C3H7NO2S's band gap is 4.68 eV.

It takes around 2.75 eV to lift an electron across the band gap of Bi2Sn2O7.

Sr2CdGe2OS6's band gap is 3.13 eV.

For NaBiO3, $E_g$ = 2.6 eV.